Values from experiment

[measured] RbCeS2 (R-3m, powder): unit cell = a = 4.25 Å, c = 22.8 Å
[measured] C10H20N6NiO8S2 (P-1, 293 K): unit cell = a = 6.39 Å, b = 8.49 Å, c = 8.95 Å
[measured] PbHg3Ti4O12 (Im-3, powder, cubic A-site-ordered quadruple perovskite, 295 K): unit cell = a = 7.73 Å
[measured] Rb(CO)2 (C2/m, powder, 295 K): unit cell = a = 10.79 Å, b = 6.85 Å, c = 4.45 Å